The band gap is 2.21 eV for CuAl0.5Ga0.5Se2, 1.41 eV for Sn3Se5S, 1.96 eV for Ga0.997B0.003Se, 1.55 eV for Sn2SbS1.5Se0.5I3, 0.95 eV for RbCuZrSe3 and 1.45 eV for mercury indium selenide.